Ba₂SnSe₃F₂ has a forbidden gap of about 2.49 eV.

$E_g$(CsF) = 9.9 eV.

Take the forbidden gap of BaFMgBi to be around 0.9 eV.

Bi₇O₅F₁₁'s forbidden gap is approximately 4.05 eV.

BaSF is a semiconductor with a forbidden gap of 2.7 eV.

The accepted value for the forbidden gap of BiOF is about 3.6 eV.